CaMo6S8
Band gap: 0 eV

NbMo6S8
Band gap: 0 eV

Mo0.5Ru0.5
Band gap: 0 eV

MoAl3
Band gap: 0 eV

Mo4Ru2Se8
Band gap: 1.3 eV

YMoB4
Band gap: 0.28 eV

molybdenum phosphide (MoP)
Band gap: 0 eV

Mo3Ge
Band gap: 0 eV

Sr2MoO4
Band gap: 0 eV

Mo3Re
Band gap: 0 eV